Rb2Au2I6 is a semiconductor whose bandgap is around 1.11 eV.

How wide is the bandgap in Rb2PtI6? It's 1.33 eV.

Rb7NbAs4's bandgap is about 1.8 eV.

The bandgap of RbCl is around 8.29 eV.